Band gap
- PbO2: 1.7 eV
- PbHfO3: 3.4 eV